Consider KTa0.5Nb0.5O3, which has a forbidden gap of about 3.6 eV. KSrPS4's forbidden gap is approximately 3.92 eV. The valence and conduction bands of K0.5Bi0.5TiO3 are separated by 3.01 eV. KYGeS4 is a wide-gap material with a forbidden gap of about 3.15 eV. The conduction band of KBiS2 (alloy) lies 1.23 eV above its valence band. K4Nb6O17 (Eg = 3.3 eV) is a wide-gap material.